| Compound | E_g (eV) |
|---|---|
| Zn₂Mo₃O₈ | 1.9 |
| Y₃GaO₆ | 5.49 |
| chromium orthoniobate (CrNbO₄) | 2.39 |
| cobalt(III) oxide (Co₂O₃) | 1.8 |
| Te₂V₂O₉ | 2.0 |
| Sr₂ZnO₂Cl₂ | 3.66 |